KSbP₂S₆
Band gap: 2.9 eV

ThPS
Band gap: 0 eV

Rb₂InP₂S₇
Band gap: 3.23 eV

Cs₆Sn₂Se₄(PSe₅)₂
Band gap: 2.09 eV